Be2SiO4 (R-3, in the basal plane, 298 to 963 K) by measurement -> linear thermal expansion coefficient 5.2 10⁻⁶/K